| Compound | Bandgap (eV) |
|---|---|
| CePt3B | 0 |
| B (β-rhombohedral) | 1.56 |
| Cr3B4 | 0 |
| ytterbium hexaboride | 0.3 |
| Pb2BO3Br | 3.33 |
| manganese monoboride (MnB) | 0 |